Going from BaZrN₂ to Ba₂ZnTeO₆, the band gap rises from 1.97 eV to 3.52 eV. BaMgF₄ is known to have a band gap of 9.5 eV. E_g(BaHf0.176Zr0.824S3) = 1.88 eV. BaO (E_g = 4.0 eV) is a wide-gap material. Ba3In2O5Cu2S1.5Se0.5 is a semiconductor whose band gap is 1.65 eV.